- Cu (Fm-3m): Intrinsic stacking-fault energy of pure fcc Cu (0 at.% Al), the reference point of a series in which it falls as Al replaces Cu; absolute value, positive means the fault costs energy: value (lab-measured) 45 mJ/m2
- Cu (Fm-3m): Approximate intrinsic stacking-fault energy of fcc Cu with 5.0 at.% of the Cu replaced by Al; absolute value, positive means the fault costs energy (lowered from 45 mJ/m2 in pure Cu): value (lab-measured) 20 mJ/m2
- Cu (Fm-3m): Approximate intrinsic stacking-fault energy of fcc Cu with about 8 at.% of the Cu replaced by Al; absolute value, positive means the fault costs energy (lowered from 45 mJ/m2 in pure Cu): value (lab-measured) 9 mJ/m2